The energy gap of C₂₀H₆F₁₂N₂S₂ is 2.91 eV. ZnCaOS has an energy gap of 3.7 eV. The conduction band of SnS₂ lies approximately 2.2 eV above its valence band. TlBiP₂S₆ has a wider energy gap (1.81 eV) than CuBiS₂ (1.65 eV). Take the energy gap of LaOBiS₂ to be around 1.0 eV. The conduction band of CsBiGeS₄ lies 2.28 eV above its valence band. The energy gap in In₄S₅ amounts to 0.9 eV. With an energy gap of 1.19 eV, Cu2ZnSnS0.92Se3.08 is a semiconductor. With an energy gap of 1.6 eV, Pb₉As₄S₁₅ is a semiconductor.